RhMo is metallic, so its bandgap is 0 eV.

MoP₂ has no bandgap: it is a metal.